Take the band gap of Cu(NCS)2 to be around 1.3 eV.

Cu3AsS3 exhibits a band gap of around 1.0 eV.

CuIr2S4 is characterized by a band gap of 0.15 eV.

Another example is Cu3TbS3, with a band gap of around 1.62 eV.